$E_g$(Cs2CdGe3Se8) = 2.49 eV. For Cs3BAs2, the band gap is 1.8 eV. How wide is the band gap in Cs2AgBr2I? It's about 3.53 eV. Cesium hexaiodotellurate(IV) (Cs2TeI6) and cesium lithium yttrium chloride (Cs2LiYCl6) have band gaps of 1.5 and 7.5 eV, respectively. The band gap of Cs2BiAgCl6 is about 2.77 eV. With a band gap of about 2.12 eV, CsZnAgS2 is a semiconductor. CsCuS6 is known to have a band gap of 2.2 eV. Cesium triiodide (CsI3) is a semiconductor. Its band gap is 1.79 eV. The conduction band of Cs2InP2S7 lies 3.24 eV above its valence band.